Experimental results

By experiment, one obtains for LiIO4 (P21/c) a unit cell of 14.4 Å³ per atom.
Measurements on Na0.5Bi0.5MoO4 (I41/a, tetragonal scheelite) yield a unit cell of a = 5.27 Å, c = 11.58 Å.